| formula | value [K per at% Bi], measured |
|---|---|
| VO2 (P42/mnm, film): Rise of the monoclinic-to-rutile (insulator-to-metal) transition temperature of VO2 on heating, per at% Bi on the V sites (Bi/(V+Bi)); linear fit from 0.08 to 0.29 at% Bi, over which it goes from 74.7 to 76.4 °C. Positive means Bi favours the monoclinic phase over rutile | 8 |